Measurements on InCuS2 (I-42d) yield a unit cell of a = 5.523 Å, c = 11.133 Å, 21.22 Å³ per atom.